Measured properties

When LiTiS2 (P-3m1) is measured, the unit cell is a = 3.459 Å, c = 6.188 Å, 16.03 Å³ per atom.
When YBa2Cu3.97Li0.03O8 (Cmmm) is measured, the unit cell is b = 27.22 Å.
When C7H11NO4S (P-1, 296 K) is measured, the unit cell is 9.32 Å³ per atom.
Researchers measured Li2Ge4O9 (Pca21, 150 K) and found that its unit cell is a = 15.83 Å, b = 4.627 Å, c = 9.308 Å, 11.36 Å³ per atom.